| Crystal | Band gap (eV) |
|---|---|
| CuBiS2 | 1.65 |
| Ca5Bi2(NH)2 | 0.94 |
| BiRu | 0 |
| BiOI | 1.79 |
| GdPdBi | 0.08 |
| Bi4Rh | 0 |
| Ca6Sb0.94Bi1.06N2 | 1.1 |
| Cs2BiAgCl6 | 2.77 |
| YBi | 0 |
| SrBiClO2 | 3.5 |